Table 3. Bandgap of some solids
Material	Eg (eV)
Ru2YZn20	0
Cu2ZnGeSe4	1.63
ZnIn2Te4	1.4
Zn0.1Cd0.9Te0.1S0.9	2.16
Zn	0
Zn0.5Mg0.5Ga2O4	4.75